Reported measurements

composition, source, unit cell
"Fe3O4 (Fd-3m, 293 K)", measured, "a = 8.395 Å, 10.57 Å³ per atom"
"Zn0.95Co0.05O (P63mc, doped, wurtzite)", measured, "a = 3.25 Å, c = 5.206 Å"
"Li2Ca2Mg2Si2N6 (C2/m, 293 K)", measured, "a = 5.547 Å, b = 9.844 Å, c = 5.998 Å"
NaMnPO4 (Pnma), measured, "a = 10.528 Å, b = 6.321 Å, c = 4.985 Å"
BaIrP (P213), measured, a = 6.531 Å
"C5H9O6NS (C2, 293 K)", measured, 10.98 Å³ per atom
"MoN2 (R3m, powder, hexagonal setting, 300 K)", measured, "a = 2.854 Å, c = 15.938 Å"
SbPt (P63/mmc), measured, "a = 4.12 Å, c = 5.47 Å, 20.10 Å³ per atom"
Re0.52W0.48B2 (P63/mmc), measured, "a = 2.909 Å, c = 7.61 Å"
"Mn2.5Ga (I4/mmm, 300 K)", measured, "a = 3.909 Å, c = 7.13 Å"
"CoTe(PbO3)2 (P21/c, powder, 5 K)", measured, b = 5.642 Å
BaTa2Bi2O9 (I4/mmm), measured, "a = 3.926 Å, c = 25.587 Å, 14.09 Å³ per atom"
HgI (I4/mmm), measured, "a = 4.933 Å, c = 11.633 Å, 35.39 Å³ per atom"
FeCu2GeS4 (I-42m), measured, "a = 5.325 Å, c = 10.51 Å, 18.63 Å³ per atom"
"C21H19N3O4 (P1, 113 K)", measured, 9.62 Å³ per atom
Tm2Ni21B6 (Fm-3m), measured, "a = 10.633 Å, 10.36 Å³ per atom"
"H7C2N (P21/c, 150 K)", measured, 7.98 Å³ per atom
"CuZn2InS4 (F-43m, 298 K)", measured, a = 5.478 Å
"KNaTe (Pnma, powder)", measured, c = 9.265 Å
"TiO2 (I41/amd, powder)", measured, "a = 3.785 Å, c = 9.494 Å"
ScRh (Pm-3m), measured, "a = 3.204 Å, 16.45 Å³ per atom"
"HgC6O3N4H12Cl2 (P-1, 294 K)", measured, 10.76 Å³ per atom
Cu2AsO5 (Pnnm), measured, "a = 8.208 Å, b = 8.589 Å, c = 5.929 Å, 13.06 Å³ per atom"
CsNa3P4H6O15 (P21/c), measured, 12.61 Å³ per atom
"EuC2N2O2 (R3c, 293 K)", measured, "a = 11.857 Å, c = 12.564 Å, 12.14 Å³ per atom"
"Eu5In1.37Ga0.63Sb6 (Pbam, orthorhombic Pbam Zintl phase, 163 K)", measured, "a = 14.52 Å, b = 12.514 Å, c = 4.6 Å"
"Rb2Mn(PS3)2 (P21/c, 293 K)", measured, "a = 6.157 Å, b = 12.308 Å"
Mg2Ni0.6Co0.4 (P6222), measured, "a = 5.226 Å, c = 13.32 Å"
Bi4Se2.56S0.44 (R-3m), measured, "a = 4.247 Å, c = 39.706 Å"
"CrCoNi (Fm-3m, face-centered cubic solid solution, 300 K)", measured, a = 3.56 Å
"LaC2 (I4/mmm, powder, tetragonal CaC2-type)", measured, "a = 3.932 Å, c = 6.574 Å"
"LuNiBi (F-43m, half-Heusler (MgAgAs type))", measured, a = 6.34 Å